Table 4. Forbidden gap of some solids
Material	E_g (eV)
KPb₂C₂O₆F	3.9
ferric titanate (Fe₂TiO₅)	2.2